The band gap is 0 eV for Be₅Os and 3.64 eV for Zn0.59Be0.41Se.